KTbSe₄
Gap: 1.65 eV

CsCdTbSe₃
Gap: 2.67 eV

Cu₃TbS₃
Gap: 1.62 eV

PbTb₂Te₄
Gap: 0.49 eV